Values from experiment

- TiZrF6 (Pm-3m, powder, cubic ReO3-type, cation-disordered, 300 to 623 K): linear thermal expansion coefficient (lab-measured) -2.03 10⁻⁶/K
- CuNi(CN)4 (Cmcm, powder, in the basal plane, 295 K): linear thermal expansion coefficient (lab-measured) -9.7 10⁻⁶/K
- Pt (Fm-3m, at 273 K, by interferometric dilatometry): linear thermal expansion coefficient (lab-measured) 8.86 10⁻⁶/K
- Ca1.017Mg0.916Fe0.070Mn0.006Zn0.001Si0.995O4 (Pnma, along a, 298 K): linear thermal expansion coefficient (lab-measured) 8.1 10⁻⁶/K